formula, source, smallest direct gap [eV]
"TeO2 (P41212, powder, alpha-TeO2 (paratellurite), diffuse reflectance spectroscopy)", lab-measured, 3.79